Going from SrZn2P2 to ZnS0.7O0.3, the band gap rises from 1.7 eV to 3.1 eV.

K10Zn4Ge4S17 exhibits a band gap of approximately 3.34 eV.

Li0.8Zn0.2Ge1.8Ga0.2N3 is characterized by a band gap of about 3.54 eV.